K2BaP2S6
Band gap: 4.1 eV

Cu2ZnSiS4
Band gap: 3.04 eV